Some typical values of the bandgap are 3.2 eV for BaZr0.92Fe0.08O3, 3.33 eV for CsBa2GeS4Cl, 1.3 eV for BaSi2, 4.3 eV for BaPS3, 3.7 eV for BaSe and 2.62 eV for BaIn2Se4.